Sr4Ta2O9 is known to have a band gap of 4.81 eV.

Consider Ba0.6Sr0.4TiO3, which has a band gap of about 3.1 eV.

For SrPb3, the band gap is zero.

SrCsFe4As4 has a band gap of 0 eV. It is a metal.

Sr(RuO3)2 is a narrow-gap material with a band gap of approximately 0.4 eV.

Strontium yttrium niobate (Sr2YNbO6) is a wide-gap material with a band gap of 3.9 eV.

SrGeOS2 exhibits a band gap of 3.9 eV.

SrPt4Ge12 has no band gap: it is a metal.

Pr0.5Sr0.5MnO3 is a narrow-gap material whose band gap is around 0.3 eV.

SrGe2O3S2 has a band gap of approximately 3.73 eV.